The valence and conduction bands of Te2V2O9 are separated by around 2.0 eV. CdTeO3 is characterized by a band gap of about 3.9 eV. Cu2Ga4Te7 exhibits a band gap of 1.04 eV. Pd5Te is a metal (E_g = 0 eV). NdTe2 (E_g = 0.48 eV) is a narrow-gap material. CuTe2I is characterized by a band gap of around 1.2 eV.